For Tl₃VS₄, Eg = 1.8 eV. For UPt₃, the band gap is zero. Take the band gap of U₃Ni₃Sb₄ to be 0.27 eV. U₃Si₂ is a metal (Eg = 0 eV). For UIrSi₃, the band gap is zero. UIrGa has no band gap: it is a metal.